Hf3Co(CuS4)2 (Fd-3m, infrared absorption, 295 K) was studied experimentally, and its band gap equals 0.22 eV.